composition	Young's modulus (experimental) [GPa]
Ti4NbC4N (Fm-3m)	470
Fe0.784Ni0.216 (Im-3m)	149
Ti1.015Mo3.93C0.055 (Im-3m, 295 K)	239
VC (Fm-3m, polycrystal)	430
Si (Fd-3m, film)	164
Ti2CN (Fm-3m)	430
NbB2 (P6/mmm, powder)	539
Os (P63/mmc)	675
BN (F-43m)	909
Fe0.66Al0.34 (Pm-3m, B2 (CsCl type))	200
HfNbTaTiZrC5 (Fm-3m, 300 K)	443
HfB2.6 (P6/mmm, film)	541